The forbidden gap is 1.72 eV for KEuSiS₄ and 1.8 eV for K₇NbAs₄.